Consider PbVO2(SeO3)F, which has a band gap of about 2.69 eV.

The band gap of V3As is 0 eV, as it is metallic.

The band gap of Ni3V2O8 (2.29 eV) is narrower than that of DyV2BiO8 (2.66 eV).

Li3VO4 is a wide-gap material with a band gap of 3.87 eV.

For V3Ir, the band gap is zero.